Forbidden gap
- Ba₃N: 0 eV
- Zn0.51Ga0.49N0.49O0.51: 2.65 eV